E_g(Hf3N4) = 1.8 eV. SrSi2O2N2 is an insulator. Its band gap is approximately 5.88 eV. What is the band gap of Zn0.76Ga0.24N0.24O0.76? It is 2.83 eV. With a band gap of approximately 3.16 eV, Li0.2Zn0.8Ge1.2Ga0.8N3 is a wide-gap material. AlN has a 6.2 eV band gap. Take the band gap of Sr3SbN to be about 1.15 eV. The band gap of Ca5Sb2(NH)2 is around 1.88 eV. Take the band gap of AgH3C4IN to be 2.92 eV. Going from LaHfO2N to Al23O27N5, the band gap rises from 3.35 eV to 6.2 eV.